RbBiGeS4
Band gap: 2.23 eV

Cu3NbS3.2Se0.8
Band gap: 2.43 eV

cerium(III) sulfide
Band gap: 2.0 eV

LiCu3TiS4
Band gap: 2.23 eV